Laboratory data

formula, source, value [deg]
"Ca1.5Sr0.5RuO4 (I41/acd, surface, (001) face, layered perovskite, tetragonal, rotated octahedra, 300 K): rotation angle of surface RuO6 octahedra about the surface normal", measured, 12